RhZr₂ is a metallic conductor, and has no band gap.

The band gap of U₂SnRh₂ is 0 eV, as it is metallic.

What is the band gap of Re₂₄Ti₅? It has none, as it is a metal.

What is the band gap of Mo₃Re? It has none, as it is a metal.

Re₃B is a metal (E_g = 0 eV).

How wide is the band gap in ReSi₂? It's approximately 0.13 eV.

MoRe is metallic, so its band gap is 0 eV.

ReSi is metallic, so its band gap is 0 eV.

HfRe₂ is a metal (E_g = 0 eV).

Rb₂Au₂I₆ is characterized by a band gap of 1.11 eV.